BaHgGeSe₄ is a semiconductor with a band gap of approximately 2.49 eV. Eg(Cu2.07Zn1.06Ge0.86Si0.10Se4) = 1.36 eV. Cs₂MgGe₃Se₈ is characterized by a band gap of 2.04 eV. The band gap in Ba₂SnSe₃F₂ amounts to around 2.49 eV. What is the band gap of Na₂MnGe₂Se₆? It is about 1.93 eV. For SnZr0.58Ti0.42Se3, the band gap is 0.78 eV. For Cs₆Sn₂Se₄(PSe₅)₂, the band gap is 2.09 eV. Consider Ga0.2In1.8Se3, which has a band gap of 1.98 eV. Take the band gap of Ga0.997B0.003Se to be approximately 1.96 eV. CsSc(SeO₃)₂ has a 5.2 eV band gap.